Forbidden gap
- Sr(RuO3)2: 0.4 eV
- Mo4Ru2Se8: 1.3 eV
- Si4P4Ru: 1.9 eV
- RuBi3: 0 eV
- URu2Si2: 0 eV
- RuS1.90: 1.25 eV